Bandgap
- Cu3Cd2In3S8: 1.43 eV
- Zn0.05Cd0.95S: 2.48 eV